## Na3PSe4 (I-43m, powder): Lowest Se content y at which Na3PS(4-y)Se(y) was still found cubic at room temperature as S replaces Se in Na3PSe4 (y = 4), sampled in steps of 0.5; at y = 1 it is tetragonal, so the boundary lies between y = 1 and 1.5
Lab-measured results
value: 1.5 Se atoms per formula unit